Strontium tantalum oxynitride (SrTaO₂N)'s energy gap is approximately 2.1 eV. The valence and conduction bands of lanthanum tantalum oxynitride (LaTaON₂) are separated by about 2.0 eV. Take the energy gap of calcium niobium oxynitride to be 2.0 eV. For SrSiN₂, Eg = 4.2 eV.